Chromium antimony trisulfide (Eg = 0.9 eV) is a semiconductor.

The band gap in BaMn2Sb2 amounts to around 0.41 eV.